{"formula": "NaF (Fm-3m, 922 K): Approximate solid solubility limit of LiF in crystalline NaF at the NaF-LiF eutectic temperature, 649 °C (the most LiF that dissolves at equilibrium)", "source": "experimental", "value [mol% LiF]": 8.5}